B₂O₃
Band-gap energy: 9.0 eV

TbB₁₂
Band-gap energy: 0 eV

SrB₆
Band-gap energy: 1.0 eV

YB₂
Band-gap energy: 0 eV

NaB₃P₂S₁₀
Band-gap energy: 3.42 eV

UIr₃B₂
Band-gap energy: 0 eV